[experimental] In2O3 (Ia-3, film, 300 K): Approximate ferromagnetic moment per Ni atom at 300 K in an In2O3 film with Ni replacing 5% of the In, grown on sapphire at 550 C (the largest among films grown at 550 to 650 C): value = 0.7 muB per Ni
[experimental] K(NiSe)2 (I4/mmm): Curie-Weiss effective (paramagnetic, not ordered) moment per Ni in a KNi2Se2 crystal with both 5% K vacancies and 7% Ni vacancies (K0.95Ni1.86Se2), field of 1 kOe along c; vacancy-free KNi2Se2 is a Pauli paramagnet: value = 0.615 muB per Ni